Cs2Tl2Cl6
Bandgap: 2.5 eV

Cs2Hg6S7
Bandgap: 1.63 eV

CsCuPSe3
Bandgap: 2.44 eV

Cs3Bi2Br4.48Cl4.52
Bandgap: 2.78 eV